The band gap is 1.92 eV for Ba2Hf0.96Zr1.04S6, 3.1 eV for BaSnO₃, 0 eV for BaSn₅, 1.9 eV for BaMnSnS₄, 0 eV for BaFe₂As₂ and 0.59 eV for Ba₂Mn₂Sb₂O.